With a gap of 2.39 eV, KAgPSe3 is a semiconductor. OsP4 (E_g = 0.4 eV) is a narrow-gap material. YOs4P12 is metallic, so its gap is 0 eV. What is the gap of Si4P4Ru? It is 1.9 eV.